What is the bandgap of RbHfCuSe₃? It is about 1.2 eV. Copper aluminium disulphide (CuAlS₂) is a wide-gap material. Its bandgap is about 3.5 eV. It takes approximately 1.34 eV to lift an electron across the bandgap of Cu0.8Ag0.2In5S8. SnCu₅ is a metal (E_g = 0 eV).